Forbidden gap
- Ir3La: 0 eV
- La2CoIrO6: 0.26 eV